The bandgap of GdBrH₂ is 2.66 eV. How wide is the bandgap in C₁₄H₈S₂? It's approximately 3.25 eV. Consider Cu₆Ge₆O₂₄H₁₂, which has a bandgap of approximately 3.76 eV. The bandgap in MgSn(OH)₆ amounts to about 4.09 eV.